Eg(Ta2O5) = 4.0 eV. GdAlO3 is characterized by a band gap of around 7.08 eV. The band gap in BaIrO3 amounts to about 0.15 eV. Pb3Nb4O13 is a semiconductor. Its band gap is around 2.95 eV.